Sr2Ni0.8Zn0.2TeO6's bandgap is 3.76 eV. SnSe0.7Te0.3 is a semiconductor with a bandgap of about 0.64 eV. ZrGeTe4 exhibits a bandgap of 0.5 eV. Cd0.2995Hg0.7005Te is characterized by a bandgap of 0.23 eV. The valence and conduction bands of SnTe are separated by about 0.18 eV. Pr2TeO2 has a bandgap of 2.6 eV.